Reported measurements

## MgSiO3 (Pnma, 300 K)
Measured results
Poisson's ratio: 0.224

## KI (Fm-3m)
Measured results
Poisson's ratio: 0.29

## Mg3Sb1.4925Bi0.4975Te0.01 (P-3m1)
Measured results
Poisson's ratio: 0.34

## ZrFe2 (Fd-3m, polycrystal)
Measured results
Poisson's ratio: 0.26

## U (Cmcm, polycrystal, 295 K)
Measured results
Poisson's ratio: 0.23

## Li (Im-3m)
Measured results
Poisson's ratio: 0.346

## SiO2 (P42/mnm)
Measured results
Poisson's ratio: 0.217

## NbSi2 (P6422)
Measured results
Poisson's ratio: 0.18

## CsBr (Pm-3m)
Measured results
Poisson's ratio: 0.27

## Ni3Al (Pm-3m, ceramic, cubic L12, 300 K)
Measured results
Poisson's ratio: 0.305

## HfC0.967 (Fm-3m, 296 K)
Measured results
Poisson's ratio: 0.183

## BeO (P63mc)
Measured results
Poisson's ratio: 0.201

## Nd (P63/mmc, polycrystal, 295 K)
Measured results
Poisson's ratio: 0.281

## Mo0.869Ti0.120C0.011 (Im-3m, 295 K)
Measured results
Poisson's ratio: 0.304

## Dy2SrAl2O7 (I4/mmm, polycrystal)
Measured results
Poisson's ratio: 0.257

## Eu (Im-3m)
Measured results
Poisson's ratio: 0.152

## NaCl (Fm-3m, 295 K)
Measured results
Poisson's ratio: 0.253

## LaAl0.25Ni4.75 (P6/mmm, 295 K)
Measured results
Poisson's ratio: 0.31

## KI (Fm-3m, 298.15 K)
Measured results
Poisson's ratio: 0.265

## Sm (R-3m, polycrystal, 295 K)
Measured results
Poisson's ratio: 0.274